Ba2B5O9Cl (E_g = 6.56 eV) is an insulator. The band gap of YMoB4 (0.28 eV) is narrower than that of MgB7 (1.9 eV). Ba2Cd(BO2)6 is a wide-gap material. Its band gap is 4.59 eV. BMo2 is a metal, with no band gap. Mn3B4 is a metallic conductor, and has no band gap.